compound, source, transition pressure [GPa]
"ZnS (F-43m, to the rocksalt structure, by optical absorption, on a bulk sample)", experimental, 15